NdMo6Se8 has no forbidden gap: it is a metal.

The valence and conduction bands of Se (hexagonal) are separated by approximately 1.8 eV.

Another example is rhenium sulfide selenide (ReSeS), with a forbidden gap of 1.39 eV.

The forbidden gap in ZnSc2Se4 amounts to about 1.35 eV.